Some typical values of the band gap are 4.64 eV for Ba2In2Si3O10S, 0.95 eV for CuInTe2, 1.54 eV for Ga0.2In0.8P, 0.54 eV for In0.82Ga0.18As, 0.22 eV for InTe and 3.44 eV for InPS4.